Table 3. Band gap of some solids
Material	$E_g$ (eV)
Ti₃SiC₂	0
BaTi(PO₄)₂	3.8
Bi₁₂TiO₂₀	3.1
TiOBr	1.65